La₂Mo₃O₁₂ is a wide-gap material with a band gap of 3.6 eV.

KV₃O₈'s band gap is around 1.91 eV.

With a band gap of 2.25 eV, NaCu₂O₂ is a semiconductor.

Rh₂O₃ (I) is a semiconductor whose band gap is approximately 1.4 eV.

The accepted value for the band gap of RbNdTa₂O₇ is approximately 4.54 eV.

SrMnGe₂O₆ is a wide-gap material with a band gap of 3.39 eV.